The band gap is 0.77 eV for AuIn5Te8 and 0 eV for ZrTe3.